Forbidden gap
- Tl₂InGaTe₄: 0.88 eV
- lithium gallium selenide: 3.57 eV
- zinc gallium telluride: 1.35 eV
- Ga1.4In0.6O3: 3.98 eV